Forbidden gap
- Li4WO5: 4.0 eV
- RuW: 0 eV
- Xe: 9.3 eV
- Y2S3: 2.58 eV